The band gap is 1.8 eV for Sr2Ti0.6Mn0.4O4 and 2.6 eV for yttrium orthoferrite (YFeO₃).